Some typical values of the energy gap are 12.2 eV for magnesium difluoride (MgF2), 2.38 eV for MgDy2S4, 1.8 eV for MgSrSnSe4, 7.21 eV for Sr2Mg(BO3)2, 6.97 eV for Ba2Mg(BO2)6 and 0 eV for TlMg.